Values from experiment

Nb (Im-3m, (310) face) | lab-measured | work function 4.18 eV
TaSe2 (P63/mmc, film, 4 layers) | lab-measured | work function 5.5 eV
Pt (Fm-3m, (320) face) | lab-measured | work function 5.2 eV
Te2Mo (P63/mmc, film, 5.6 nm) | lab-measured | work function 4.63 eV